The band gap of LaFe4As12 is 0 eV, as it is metallic.

Consider CuLa3GeS7, which has a band gap of 2.57 eV.

Lanthanum(III) sulfide ($E_g$ = 2.8 eV) is a semiconductor.

LaIr2Si2 is a metallic conductor, and has no band gap.

La5Si3 is a metallic conductor, and has no band gap.

What is the band gap of La3Pd5Si? It has none, as it is a metal.

Ge5La is a metal ($E_g$ = 0 eV).

CsLaGeS4 possesses a band gap of 3.6 eV.

The band gap of Sr0.97La0.03TiO3 is 3.12 eV.

What is the band gap of LaS0.108Se0.892F? It is 2.23 eV.